Table 2. Gap of some solids
Material	E_g (eV)
Tb₂Al₃Si₂	0
Si₂Al₄O₄N₄	5.0
TaAl	0
AgAlSnSe₄	1.85